The accepted value for the band gap of cesium lithium yttrium chloride (Cs₂LiYCl₆) is about 7.5 eV. What is the band gap of Y₃GaO₆? It is 5.49 eV. Y₂C₂Cl₂ is a metal (E_g = 0 eV). For strontium yttrium tantalate (Sr₂YTaO₆), E_g = 4.7 eV. Yttrium(III) hydride is a semiconductor. Its band gap is 2.45 eV. For YLF (LiYF₄), the band gap is about 10.3 eV.